CuAlCl4 has a band gap of around 4.39 eV.

BaZn(TeO3)Cl2 possesses a band gap of approximately 4.48 eV.

CsBa2SnS4Cl is a semiconductor. Its band gap is approximately 2.6 eV.

Ca3Cu2O4Cl2's band gap is approximately 1.4 eV.

CsPbBr2Cl exhibits a band gap of 2.57 eV.

What is the band gap of Y2C2Cl2? It has none, as it is a metal.